Experimental results

[measured] Ce2Ge5Ir3 (Ibam, fitted above 100 K, from a Curie–Weiss fit, on a polycrystal): effective paramagnetic moment = 2.6 μB
[measured] Tm5Ni2In4 (Pbam, whose grains had a preferred orientation, fitted above about 70 K, from a Curie–Weiss fit, on a polycrystal): effective paramagnetic moment = 7.74 μB
[measured] YbNi4P2 (P42/mnm, along c, fitted from 200 to 400 K, from a Curie–Weiss fit to susceptibility, on a single crystal): effective paramagnetic moment = 4.63 μB
[measured] Gd(SiNi)2 (I4/mmm, fitted above 60 K, from a Curie–Weiss fit, on a polycrystal): effective paramagnetic moment = 8.05 μB
[measured] TbIrGe2 (Immm, roughly, fitted above 50 K, from a Curie–Weiss fit, on a polycrystal): effective paramagnetic moment = 9.8 μB
[measured] DyInPt (P-62m, from the magnetic susceptibility, on a single crystal): effective paramagnetic moment = 10.7 μB
[measured] YbNi2 (Fd-3m, fitted from 150 to 300 K, from a Curie–Weiss fit, on a polycrystal): effective paramagnetic moment = 4.65 μB
[measured] NaYbS2 (R-3m, with the field in the basal plane, fitted from 80 to 400 K, by magnetic susceptibility, on a single crystal): effective paramagnetic moment = 4.5 μB
[measured] USbTe (P4/nmm, along c, from a Curie–Weiss fit, on a single crystal): effective paramagnetic moment = 3.18 μB
[measured] EuPd2As2 (I4/mmm, along c, from the magnetic susceptibility, on a single crystal): effective paramagnetic moment = 7.86 μB
[measured] DyGeRh (Pnma, from a Curie–Weiss fit, on a polycrystal): effective paramagnetic moment = 10.9 μB
[measured] EuRhAl4Si2 (P4/mmm, in the basal plane, from the magnetic susceptibility, on a single crystal): effective paramagnetic moment = 7.84 μB
[measured] HoIr2Si2 (I4/mmm, in the basal plane, with the field along [100], fitted from 200 to 380 K, from the inverse magnetic susceptibility, on a single crystal): effective paramagnetic moment = 10.53 μB
[measured] Ce2RhIn8 (P4/mmm, along c, fitted above 100 K, by magnetic susceptibility, on a single crystal): effective paramagnetic moment = 2.6 μB
[measured] TbTe3 (Cmcm, a mean over directions, from a Curie–Weiss fit, on a single crystal): effective paramagnetic moment = 9.88 μB
[measured] YbRh2Si2 (I4/mmm, in the basal plane, fitted from 200 to 300 K, from the magnetic susceptibility, on a single crystal): effective paramagnetic moment = 4.5 μB
[measured] NdSi2Rh2 (I4/mmm, up to 300 K, from a Curie–Weiss fit of susceptibility, on a polycrystal): effective paramagnetic moment = 3.59 μB
[measured] Ce2CuGe6 (Amm2, on a polycrystal): effective paramagnetic moment = 2.48 μB
[measured] Tm3Cu4Ge4 (Immm, fitted above 100 K, from the magnetic susceptibility, on a polycrystal): effective paramagnetic moment = 7.35 μB
[measured] GdBiPt (F-43m, fitted from 50 to 300 K, from the magnetic susceptibility): effective paramagnetic moment = 7.97 μB
[measured] EuZn2Sb2 (P-3m1, along c, by magnetic susceptibility, on a single crystal): effective paramagnetic moment = 7.95 μB
[measured] HoIr2Si2 (I4/mmm, along c, fitted from 200 to 380 K, from the inverse magnetic susceptibility, on a single crystal): effective paramagnetic moment = 10.64 μB
[measured] ErAgGe (P-62m, from the magnetic susceptibility, on a single crystal): effective paramagnetic moment = 9.3 μB
[measured] YbNi4P2 (P42/mnm, in the basal plane, fitted from 200 to 400 K, from a Curie–Weiss fit to susceptibility, on a single crystal): effective paramagnetic moment = 4.54 μB